Some typical values of the band-gap energy are 1.17 eV for cadmium tin diphosphide (CdSnP2), 0 eV for Sr3Ir4Sn13, 2.47 eV for CsInSn2S6, 1.16 eV for ZrSnS3, 0.78 eV for SnZr0.58Ti0.42Se3 and 1.86 eV for TlGaSn2Se6.